PrFe4As12 is metallic, so its bandgap is 0 eV. FePd3 is a metal (Eg = 0 eV). With a bandgap of 2.19 eV, Ca2FeClO3 is a semiconductor. The bandgap in Fe0.17ZrSe2 amounts to 0.43 eV. For LaFeSiH, the bandgap is zero. Sr2FeGe2S6O has a 2.24 eV bandgap. What is the bandgap of CFe2Si2Y2? It has none, as it is a metal. CaFe2O4 is a semiconductor. Its bandgap is approximately 1.9 eV. Take the bandgap of K0.8Fe1.6Se2 to be 0.5 eV. YbFeO3 has a bandgap of about 2.1 eV.